Lanthanum scandium oxide (LaScO₃)'s band gap is 6.0 eV. $E_g$(scandium(III) selenide (Sc₂Se₃)) = 2.13 eV. ScCu is a metal, with no band gap. Ir₄Sc₅Si₁₀ has a band gap of 0 eV. It is a metal.